Table 2. Bandgap of some solids
Material	$E_g$ (eV)
Tb₄Ti(SeO)₄	0.33
Sr₄Ta₂O₉	4.81
scandium niobate	4.8
lead chromate (PbCrO₄)	2.3
chromium(VI) oxide	2.0
manganese(III) oxide (Mn₂O₃)	0.45
silver chromite (AgCrO₂)	1.68
SrGeOSe₂	3.16
zirconia (ZrO₂)	5.8
SnB₂O₃F₂	5.1